| Material | Gap (eV) |
|---|---|
| CoGa2O4 | 3.55 |
| YbGa5Co | 0 |
| MnFeCoGe | 0 |
| CoPS | 0.4 |
| CoGe | 0 |
| UCoGa5 | 0 |